MgSiP2
Bandgap: 2.03 eV

La3Pd4Si4
Bandgap: 0 eV